Pr2Ru2O7
Band gap: 0.25 eV

Si4P4Ru
Band gap: 1.9 eV

URuAl
Band gap: 0 eV

RuP4
Band gap: 0.38 eV